Values from experiment

compound	value (lab-measured) [pm]
Te2Br (Pnma, 293 K): Te-Cl bond length for Cl replacing Br on the halogen site with the longer bonds (Te4-Cl2) in Te2Br0.76Cl0.24; Te-Br on the same site of this crystal is 300.7 pm	297.6
As2O3 (P21/c): Mean As-O bond length in claudetite-type As2O3 with half the As replaced by Sb in an ordered way (AsSbO3, x = 0.5)	180